NaBa₄Ge₃S₁₀Cl's band gap is 3.49 eV.

The conduction band of Ru₂Ge₃ (high-temperature) lies about 0.34 eV above its valence band.

For tantalum digermanide, the band gap is zero.

It takes about 3.61 eV to lift an electron across the band gap of Sr₁₈Ge₉O₅S₃₁.

How wide is the band gap in cesium germanium iodide? It's 1.6 eV.

CaGe₃ is a metal, with no band gap.

SrZnGeS₄ is a wide-gap material whose band gap is approximately 3.63 eV.

Cu2CdGeS3.2Se0.8 is known to have a band gap of about 1.88 eV.

It takes 0.35 eV to lift an electron across the band gap of GePb₄Se₅.

GeHfIr is a metal (E_g = 0 eV).